The conduction band of Li₂WO₄ lies approximately 4.1 eV above its valence band. Sr2Ni0.2Zn0.8TeO6 (E_g = 4.05 eV) is a wide-gap material. BeAl₂O₄ exhibits a bandgap of 9.0 eV. DyV₂BiO₈ is a semiconductor whose bandgap is around 2.66 eV. Fe₂O₃'s bandgap is around 2.2 eV. Take the bandgap of TbTaO₄ to be around 4.0 eV.